UMn₂ is a metal (E_g = 0 eV).

What is the band gap of Li₂MnO₃? It is about 2.17 eV.

Li₂MnSnSe₄ has a 2.03 eV band gap.

NiMn has a band gap of 0 eV. It is a metal.